| Compound | E_g (eV) |
|---|---|
| Li2O | 8.0 |
| LiFeP2O7 | 2.58 |
| Li3TaO4 | 4.65 |
| Li4WO5 | 4.0 |
| Li3Sb (hexagonal) | 1.0 |
| LiSrAlF6 | 10.4 |